Reported measurements

## Fe2O3 (R-3c, corundum type (alpha))
Measured results
bulk modulus: 225 GPa

## Mg3Sb1.4925Bi0.4975Te0.01 (P-3m1)
Measured results
bulk modulus: 47.5 GPa

## YS (Fm-3m, powder)
Measured results
bulk modulus: 93 GPa

## Zn2TiO4 (Fd-3m)
Measured results
bulk modulus: 162 GPa